{"formula": "Cs2Li2GeO4 (P-1, powder)", "source": "measured", "unit cell": "a = 5.714 Å"}
{"formula": "PbGeTeO6 (P312, powder)", "source": "measured", "unit cell": "c = 5.449 Å"}
{"formula": "KRu4O8 (I4/m)", "source": "measured", "unit cell": "a = 9.866 Å, c = 3.131 Å, 11.72 Å³ per atom"}
{"formula": "Sr2IrO4 (I41/acd, ceramic, tetragonal layered perovskite, 300 K)", "source": "measured", "unit cell": "c = 25.76 Å"}